Laboratory data

Experiment gives MnCoP (Pnma) a unit cell of a = 5.96 Å, b = 3.49 Å, c = 6.717 Å, 11.64 Å³ per atom.